The valence and conduction bands of LaGdCuO4 are separated by around 1.8 eV. The valence and conduction bands of GdFeO3 are separated by 2.21 eV. The accepted value for the band gap of BiGdO3 is 2.25 eV. Gd2FeSbO7 has a band gap of around 2.15 eV. For GdSi2, the band gap is zero. The valence and conduction bands of GdBrH2 are separated by around 2.66 eV. Consider GdSF, which has a band gap of 2.53 eV. Gd2CCl2 exhibits a band gap of about 0.39 eV. Another example is Gd2Ti2S2O5, with a band gap of 1.88 eV. With a band gap of about 3.7 eV, CsGdZnS3 is a wide-gap material.